Tin diiodide (SnI2) has a bandgap of about 2.4 eV. Cs3Bi2Br4.44I4.56's bandgap is around 2.13 eV. Cs3ZnI5 possesses a bandgap of approximately 4.33 eV. Consider La3Ge2S8I, which has a bandgap of about 3.1 eV. Consider antimony selenoiodide (SbSeI), which has a bandgap of 1.7 eV. Mo6I2S6 is a metallic conductor, and has no bandgap. Take the bandgap of Hg3Te2I2 to be 1.93 eV. The bandgap of thallium lead triiodide (TlPbI3) is 2.3 eV. For calcium iodide (CaI2), Eg = 6.0 eV. Germanium diiodide (GeI2) (Eg = 2.59 eV) is a semiconductor.